Band gap
- cadmium tellurite (CdTeO3): 3.9 eV
- Cd0.2595Hg0.7405Te: 0.16 eV
- Cd0.9Zn0.1Te: 1.57 eV
- Cs2CdGe3S8: 3.38 eV